Measured properties

[experimental] ErCo2B2C (I4/mmm, for Er): ordered moment = 6.8 μB
[experimental] LaMnSi2 (Cmcm, powder, for Mn, 2 K): ordered moment = 2.07 μB
[experimental] Pd2MnIn (Fm-3m, powder, for Mn): ordered moment = 4.3 μB
[experimental] SrGd2O4 (Pnma, powder, for Gd, 1.6 K): ordered moment = 6.8 μB
[experimental] CeFeAsO (P4/nmm, by neutron diffraction, for Ce): ordered moment = 0.83 μB
[experimental] TmMn6Ge6 (P6/mmm, for Mn, 2 K): ordered moment = 1.81 μB
[experimental] TbNi2Si2 (I4/mmm, give or take 0.2, at 4.2 K, by neutron diffraction, on a polycrystal, for Tb): ordered moment = 8.8 μB
[experimental] CePt2In7 (I4/mmm, body-centered tetragonal, for Ce, 2 K): ordered moment = 0.45 μB
[experimental] Sr3Co1.03Ir0.97O6 (R-3c, for Co, 4 K): ordered moment = 3.6 μB
[experimental] MnPt3 (Pm-3m, for Mn): ordered moment = 3.6 μB
[experimental] CoPt3 (Pm-3m, for Pt): ordered moment = 0.26 μB
[experimental] BaFe2Se2O (Pmmn, powder, for Fe, 2 K): ordered moment = 3.39 μB
[experimental] NaCoF3 (Pnma, at 4 K, by neutron diffraction, on a powder, for Co): ordered moment = 2.89 μB
[experimental] ErMn6Sn6 (P6/mmm, for Mn): ordered moment = 2.21 μB
[experimental] C3Cr2Tb2 (C2/m, at 1.8 K, by neutron diffraction, on a powder, for Tb): ordered moment = 8.81 μB
[experimental] Li2NiW2O8 (P-1, powder, triclinic, for Ni, 1.5 K): ordered moment = 1.8 μB
[experimental] Sr2DyRuO6 (P21/c, give or take 0.1, at a low temperature, by neutron diffraction, on a powder, for Dy): ordered moment = 4.92 μB
[experimental] MnGe (P213, in a model of a helix of constant moment, at 1.8 K, by neutron diffraction, on a powder, for Mn): ordered moment = 1.81 μB
[experimental] CeP (Fm-3m, for Ce): ordered moment = 0.8 μB
[experimental] YCo4Ga (P6/mmm, for Co, 293 K): ordered moment = 1 μB
[experimental] CsCuCl3 (P6122, at 4.2 K, by neutron diffraction, on a single crystal, for Cu): ordered moment = 0.58 μB
[experimental] Mn1.15Ga (P4/mmm, for Mn): ordered moment = 2.45 μB
[experimental] Tb2InPd2 (P4/mbm, powder, for Tb, 1.7 K): ordered moment = 8.7 μB
[experimental] Lu2Ir2O7 (Fd-3m, powder, pyrochlore, for Ir): ordered moment = 0.45 μB
[experimental] Sr2La(FeO3)3 (P-3c1, for Fe, 5 K): ordered moment = 2.53 μB
[experimental] Co2Ti0.4Nb0.6Al (Fm-3m, for Co): ordered moment = 0.77 μB
[experimental] CeSb (Fm-3m, magnetically ordered phases, for Ce): ordered moment = 2 μB
[experimental] CaCo(SiO3)2 (C2/c, powder, for Co): ordered moment = 3.3 μB
[experimental] MgMn6Sn6 (P6/mmm, powder, for Mn, 2 K): ordered moment = 2.32 μB
[experimental] AgF2 (Pbca, powder, for Ag): ordered moment = 0.7 μB
[experimental] Cu(C2N3)2 (Pnnm, powder, for Cu): ordered moment = 1.05 μB
[experimental] RbFeSe2 (C2/c, by neutron diffraction, for Fe): ordered moment = 2.66 μB